What is the band gap of Ho₂Al₃Si₂? It has none, as it is a metal.

Cu₃HoS₃ (Eg = 1.65 eV) is a semiconductor.